The accepted value for the energy gap of Cu0.88Ga0.815Ge0.17S2 is about 2.15 eV. The energy gap of In0.821Ga0.179As (0.54 eV) is narrower than that of Ga₂O₃ (β) (4.85 eV). Ga2Se0.6Te2.4 is known to have an energy gap of 1.2 eV.